Some typical values of the gap are 0 eV for MnB2, 0 eV for Mn2P, 2.6 eV for Mn3TeO6 and 2.65 eV for Zn0.12Mn0.88Ga2Se4.